CuInS1.2Se0.8 is a semiconductor. Its energy gap is approximately 1.16 eV.

CaAl2S4 is a wide-gap material. Its energy gap is 4.63 eV.

ZnLu2S4 is known to have an energy gap of 3.7 eV.

Cd4GeS6 is characterized by an energy gap of 2.52 eV.

The accepted value for the energy gap of Ag2ZnSiS4 is 3.28 eV.

Na2Ga2SiS6 has an energy gap of around 3.93 eV.